Band gap
- Li2CuMo2O8: 1.54 eV
- LiAg3(RuO3)2: 0.1 eV
- Li2BaGeSe4: 2.4 eV
- lithium cobalt(II) phosphate (LiCoPO4): 4.6 eV
- lithium zinc phosphide (LiZnP): 2.04 eV
- Li2CdSnSe4: 2.2 eV